Reported measurements

Fe2As (P4/nmm): Mn content x in Fe2.1-xMnxAs below which replacing Fe by Mn keeps the Fe2As-type antiferromagnetic spin structure (measured from 77 to 600 K); from this x up to 1.52 a first-order transition to an Mn2Sb-type ferrimagnetic state appears by measurement -> value 1.29 Mn atoms per formula unit (x in Fe2.1-xMnxAs)